Some typical values of the band gap are 0.75 eV for Mg2Ge0.4Si0.6, 1.57 eV for Ag2BaGeSe4, 0.6 eV for Cr2Ge2Te6, 0 eV for LaPt4Ge12, 2.0 eV for Cs4GeP4Se12, 3.7 eV for K3GeS3(OH)(H2O), 4.43 eV for In2Ge2O7, 0.6 eV for HfGeTe4, 0 eV for La5Ge3 and 0 eV for Y5Ge3.